Measurements on KTmF4 (P32, 293 K) yield a unit cell of a = 14.087 Å, c = 10.146 Å, 16.14 Å³ per atom. Measurements on K9Y3Si12O32F2 (P-1, 298 K) yield a unit cell of 14.94 Å³ per atom. By experiment, one obtains for C5H4O4N2 (P212121, 293 K) a unit cell of a = 5.333 Å, b = 5.633 Å, c = 21.203 Å, 10.62 Å³ per atom. Measurements on NaCu2VP2O10 (C2221, orthorhombic layered) yield a unit cell of a = 6.139 Å, b = 14.485 Å, c = 8.239 Å. Measurements on C14H20Cl4N2O4U (P-1, 100 K) yield a unit cell of a = 7.766 Å, b = 8.666 Å, c = 9.202 Å. By experiment, one obtains for CrHg3S2O4 (P21/c) a unit cell of 18.27 Å³ per atom. By experiment, one obtains for NiH23C6SN3O7 (P-1, 293 K) a unit cell of 8.39 Å³ per atom. Measurements on Rb2Cr2O7 (P-1, 293 K) yield a unit cell of 17.71 Å³ per atom. By experiment, one obtains for HfPtAl (P-62c, polycrystal) a unit cell of a = 7.092 Å, c = 7.115 Å. Measurements on C13H10N (C2, 150 K) yield a unit cell of 9.93 Å³ per atom. Measurements on SrMn0.9Cu0.1Sb2 (Pnma, doped, orthorhombic Pnma) yield a unit cell of a = 23.144 Å, b = 4.364 Å, c = 4.44 Å. Measurements on Sr2FeCuPb2O6 (Pmc21) yield a unit cell of a = 12.211 Å, b = 5.523 Å, c = 5.46 Å, 15.34 Å³ per atom. Measurements on Sc0.86Al0.14N (Fm-3m, film) yield a unit cell of a = 4.46 Å. By experiment, one obtains for BaCoF4 (Cmc21) a unit cell of b = 14.63 Å. Measurements on H10C5N2O (Cc, 200 K) yield a unit cell of 9.34 Å³ per atom. By experiment, one obtains for NH4AgMoS4 (I-4, powder) a unit cell of c = 5.802 Å.